The forbidden gap of strontium boride (SrB6) (1.0 eV) is narrower than that of Sr2Ti0.6Mn0.4O4 (1.8 eV).

Sr1.3Pb0.7GeSe4 has a forbidden gap of approximately 1.65 eV.

SrCu2O2 is a wide-gap material with a forbidden gap of around 3.3 eV.

Sr2ScO3CuS has a 3.17 eV forbidden gap.

With a forbidden gap of around 3.76 eV, Sr2Ni0.8Zn0.2TeO6 is a wide-gap material.

The forbidden gap of SrPt3P is 0 eV, as it is metallic.

SrBi2O6 ($E_g$ = 1.93 eV) is a semiconductor.

Consider BaSrZnWO6, which has a forbidden gap of approximately 3.5 eV.

The conduction band of SrGeOS2 lies 3.9 eV above its valence band.